Cs2SnCl2.35Br3.65 exhibits a band gap of approximately 3.4 eV.

Ca2Sn is characterized by a band gap of about 0.9 eV.

Na2SnO3 possesses a band gap of approximately 4.2 eV.

KBa2SnS4Cl is characterized by a band gap of approximately 2.3 eV.